Reported measurements

In the laboratory, CsBrO3 (R3m, powder, at 589 nm, in the basal plane) shows a refractive index of 1.684.
According to lab measurements, As2S3 (P21/c, at 671 nm, middle principal value) has a refractive index of 2.81.
According to lab measurements, NaSi2(HO2)3 (Fdd2, at 589 nm, greatest principal value) has a refractive index of 1.523.
In the laboratory, PbCO3 (Pnma, along b) shows a refractive index of 2.076.
According to lab measurements, ZnO (P63mc, film, at 500 nm, hexagonal (wurtzite)) has a refractive index of 1.99.
In the laboratory, Y3Al5O12 (Ia-3d, at 1970 nm) shows a refractive index of 1.801.
According to lab measurements, Ca0.35Sr0.33Ba0.32F2 (Fm-3m, at 633 nm) has a refractive index of 1.4527.
In the laboratory, MgTa2O6 (P42/mnm, along c) shows a refractive index of 2.18.
In the laboratory, ZnCO3 (R-3c, at 589 nm, along c) shows a refractive index of 1.621.
In the laboratory, Tl3AsSe3 (R3m, at 1553 nm, in the basal plane) shows a refractive index of 3.443.
In the laboratory, YAlO3 (Pnma, at 620 nm, orthorhombic distorted perovskite (Pbnm), greatest principal value, 300 K) shows a refractive index of 1.94.
In the laboratory, Pb2SO5 (C2/m) shows a refractive index of 2.036.
In the laboratory, K2PtCl6 (Fm-3m, powder, at 589 nm) shows a refractive index of 1.823.
In the laboratory, PbO (Pbcm, at 670.7 nm, greatest principal value) shows a refractive index of 2.71.
According to lab measurements, Mn3Al2Si3O12 (Ia-3d, at 589 nm) has a refractive index of 1.8.
According to lab measurements, CaNb2O6 (Pbcn, along b) has a refractive index of 2.1.